CeNi9Si4 is a metal, with no energy gap. CeAu2Si2 is a metallic conductor, and has no energy gap. How wide is the energy gap in CeYbS3? It's about 1.3 eV. What is the energy gap of CeIr3B2? It has none, as it is a metal. The energy gap of CeFe2Ge2 is 0 eV, as it is metallic. CeRh3 is a metal, with no energy gap. For KCeSe4, the energy gap is 1.59 eV. CeRhSn is a metal, with no energy gap. What is the energy gap of CeIn3? It has none, as it is a metal. CePt2Si2 has an energy gap of 0 eV. It is a metal.